Reported measurements

formula	value (measured) [%]
BeS (F-43m, powder, 295 K): Volume decrease of BeS at the pressure-induced transition from zinc-blende to the NiAs structure at room temperature (positive means the NiAs phase is smaller; no pressure medium)	11